The accepted value for the energy gap of Gd2SeO2 is 3.6 eV. GeS0.15Se0.85 (E_g = 1.21 eV) is a semiconductor. E_g(Ba2YInSe5) = 2.31 eV. Cu2HgSnSe4 is a narrow-gap material whose energy gap is 0.17 eV. CuGaSnSe4's energy gap is approximately 1.42 eV. Cd0.56Mg0.44Se is a semiconductor whose energy gap is approximately 2.7 eV. With an energy gap of 1.96 eV, Cs2HgSn3Se8 is a semiconductor. Ga0.8In1.2Se3 has a 2.19 eV energy gap. Consider Pb4SeBr6, which has an energy gap of about 1.6 eV. The energy gap of Hg3AsSe4I is approximately 2.13 eV.